Table 4. Bandgap of some solids
Material	E_g (eV)
ScNb(PbO3)2	3.2
Cs2Nb4O11	3.7
SrNb2O6	4.18
NbBe2	0
HoNbO4	4.93
Nb3S4	0